Rubidium antimonide has a bandgap of around 1.0 eV.

The conduction band of silver orthothioantimonite lies 1.8 eV above its valence band.

PtSb is a metal (E_g = 0 eV).

K₂CsSb is characterized by a bandgap of 1.0 eV.

Chromium monoantimonide (CrSb) is a metallic conductor, and has no bandgap.

The conduction band of Yb(MnSb)₂ lies 0.4 eV above its valence band.